YNiBC
Band gap: 0 eV

zirconium nickel stannide
Band gap: 0.46 eV